Measured properties

compound & method & value [A] \\
\hline
AlCo (Pm-3m, (110) face): Rippling of the topmost layer at the (110) surface of bulk CoAl (the thick-film limit): height of the Al atoms above the Co atoms, positive meaning Al is displaced outward toward the vacuum & experiment & 0.18 \\